Rhodium sesquisulfide (Rh2S3) possesses a band gap of about 0.8 eV. It takes 0.4 eV to lift an electron across the band gap of RhAsSb. Pr2Rh3Ge5 has a band gap of 0 eV. It is a metal. With a band gap of 1.0 eV, rhodium diphosphide is a semiconductor. For LaRh3, the band gap is zero. Bi3Rh is a metal (E_g = 0 eV). Zinc rhodium oxide exhibits a band gap of approximately 2.2 eV. BaRh2 is a metallic conductor, and has no band gap. U2SnRh2 has a band gap of 0 eV. It is a metal. The band gap of Sc3Rh is 0 eV, as it is metallic.